Band gap
- IrGe: 0 eV
- TaGe₂: 0 eV
- Na₂In₂GeS₆: 3.17 eV
- BaAlGe: 0 eV